Cu0.75Ag0.2InTe2
Band gap: 0.93 eV

InSbMoO6
Band gap: 2.9 eV

NaInSnS4
Band gap: 2.4 eV

TlInGe2Se6
Band gap: 2.38 eV